Rubidium molybdenyl iodate (RbMoO3(IO3)) (Eg = 3.1 eV) is a wide-gap material.

Rubidium metavanadate exhibits an energy gap of around 3.1 eV.

Rb2AgPS4 is characterized by an energy gap of 2.6 eV.

Rb6Ta4S25 is known to have an energy gap of 2.35 eV.

Rb0.25WO3 is a metal, with no energy gap.

RbPbCO3F has an energy gap of approximately 4.1 eV.

Rb2Cd(SeO3)2 is a wide-gap material whose energy gap is 4.75 eV.

RbSmGeSe4 is known to have an energy gap of 2.2 eV.

Plutonium monosulfide is a narrow-gap material with an energy gap of 0.24 eV.

PuRu2 is a metal, with no energy gap.